Values from experiment

| formula | value [A], experimental |
|---|---|
| Pd (Fm-3m, 300 K): Cubic lattice constant a of fcc Pd compressed to 89.1 GPa at 300 K (quasi-hydrostatic, KCl medium) | 3.583 |
| BaRuO3 (P63/mmc, 6-layer polytype, powder, 300 K): Metal-metal distance across the shared face of the octahedral dimer (4f sites, 83% Ru and 17% Fe) in 6H BaRuO3 with 35% of the Ru replaced by Fe, at 300 K | 2.631 |